Diniobium pentoxide (Nb2O5)'s energy gap is 3.4 eV. NbS3 (P21/m) is a narrow-gap material whose energy gap is 0.38 eV. GaNb4Se8 is a narrow-gap material. Its energy gap is 0.12 eV. Niobium tetratelluride has an energy gap of 0 eV. It is a metal. The conduction band of dysprosium niobate (DyNbO4) lies 4.93 eV above its valence band. With an energy gap of 3.47 eV, NaBi(WO4)2 is a wide-gap material. With an energy gap of around 2.6 eV, Na2GeSe3 is a semiconductor. BiNa is a metallic conductor, and has no energy gap. NaRhO2 is a semiconductor whose energy gap is 1.8 eV. Na2KSb is a semiconductor. Its energy gap is about 1.0 eV.